composition & method & value [GPa] \\
\hline
LiNbO3 (R3c): Bulk modulus B = -V dP/dV of the R3c phase of LiNbO3, from its compression at pressures of the order of GPa & experiment & 117 \\
ZnTe (F-43m, zincblende to cinnabar, 300 K): onset of zincblende to cinnabar transition on compression & experiment & 9 \\
CaO (Fm-3m, powder, 295 K): Pressure at which CsCl-type (B2, Pm-3m) CaO turns back into rocksalt (B1) on decompression at room temperature & experiment & 59.8 \\
AlH3 (R-3c, powder): Approximate bulk modulus K0 = -V dP/dV of alpha-AlH3, from a Birch-Murnaghan fit to the cell volume on compression to 7 GPa & experiment & 40 \\
Bi2TeSe2 (R-3m, powder): approximate pressure at which the axial ratio c/a of the R-3m phase passes through its minimum (it falls below this pressure and rises above it), at room temperature & experiment & 6 \\
W (Im-3m, film): Longitudinal-wave elastic constant (density times squared longitudinal sound velocity, through the film thickness) of polycrystalline tungsten in the A15 (beta-W, Pm-3n) structure; 10% lower than the 496 GPa of a bcc film in the same study & experiment & 446 \\
In2O3 (Pbca, powder): Onset pressure of the transition from corundum-type R-3c In2O3 to the Pbca (Rh2O3-III type) phase on compression at room temperature, by Raman scattering; the two phases coexist up to 26 GPa & experiment & 12.4 \\
Zr (P63/mmc, polycrystal): Linear modulus of the a axis of cold-rolled hcp Zr under hydrostatic pressure, -a dP/da at zero pressure (positive: a shrinks as pressure rises), from a third-order Birch-Murnaghan fit with a0 = 3.2344 A and pressure derivative 2.06 & experiment & 295.9 \\